Table 4. Bandgap of some solids
Material	E_g (eV)
iron tetraphosphide (FeP4)	0.32
Dy(FeGe)2	0
ZnGa2GeN4	3.02
CuGa0.75In0.25Se2	1.46
In0.91Ga0.09As	0.47
GaTe0.65Se0.35	1.8